sodium bromide
Forbidden gap: 7.5 eV

Cu3NaSn2O6
Forbidden gap: 2.2 eV

sodium manganese orthophosphate
Forbidden gap: 5.18 eV

NaFe(WO4)2
Forbidden gap: 2.3 eV

Na6Pb3(PS4)4
Forbidden gap: 2.7 eV

Na2ZnGe2Se6
Forbidden gap: 2.36 eV

NaYbS2
Forbidden gap: 2.7 eV

sodium tetrathiovanadate (Na3VS4)
Forbidden gap: 2.1 eV

Na2HC3N3O3
Forbidden gap: 5.06 eV

sodium metathioantimonite
Forbidden gap: 1.73 eV